NaB₃P₂S₁₀ is a wide-gap material with a gap of approximately 3.42 eV.

The gap of Na₃Cu₄S₄ is 0 eV, as it is metallic.

Sodium tetratungstate possesses a gap of 3.1 eV.

Na₂Ta₄O₁₁ has a gap of about 4.3 eV.